AgInSe2 is known to have a band gap of around 1.23 eV. The accepted value for the band gap of Eu3InP3 is around 0.5 eV. The accepted value for the band gap of In1.6Ga0.4HgSe4 is about 1.69 eV. The band gap of YInO3 is about 3.8 eV.